Li4CdSn2S7
Energy gap: 2.59 eV

Cu2CdGeS2.4Se1.6
Energy gap: 1.75 eV

CdLa2S4
Energy gap: 2.6 eV

Cd3In2Te6
Energy gap: 1.16 eV

SrCdSiS4
Energy gap: 3.61 eV

CdGa2O4
Energy gap: 3.5 eV

Cd0.2595Hg0.7405Te
Energy gap: 0.16 eV

Cd0.9482Zn0.0518Te
Energy gap: 1.54 eV

Li2Cd3(SeO3)4
Energy gap: 4.88 eV

Cd0.95Be0.05Te
Energy gap: 1.64 eV